| Compound | Eg (eV) |
|---|---|
| LaNi₂ | 0 |
| LaNiSn | 0 |
| LiLaSiS₄ | 3.71 |
| La₄As₃ | 0 |
| La | 0 |
| LaVO₄ | 3.5 |